Some typical values of the band-gap energy are 0.84 eV for Sr3SiO, 1.35 eV for Cs2WO1.3Cl4.7, 3.04 eV for NaBi3O4Cl2, 8.0 eV for Li2O, 2.97 eV for NiWO4, 4.97 eV for MgMoO4, 2.46 eV for K2Ce(PO4)2, 3.1 eV for SbNbO4, 3.82 eV for Ga1.2In0.8O3 and 3.84 eV for Li0.031Ni0.969O.